| Crystal | Gap (eV) |
|---|---|
| Pb₅Sb₈S₁₇ | 1.5 |
| RbPb₂Br₄I | 2.94 |
| Na₂MgPb | 0 |
| Pb₅S₂I₆ | 1.8 |
| Pb₇S₂Br₁₀ | 2.0 |
| TaPbS₂ | 0 |
| Pb₃Ca | 0 |
| PbSnS₃ | 1.05 |
| Pb0.88Ge0.12Se | 0.28 |
| PbSnS₂ | 1.05 |